| compound | unit cell, experimental |
|---|---|
| CaAlSiO4F (C2/c) | c = 6.91 Å |
| GdCd (Pm-3m, powder) | a = 3.75 Å |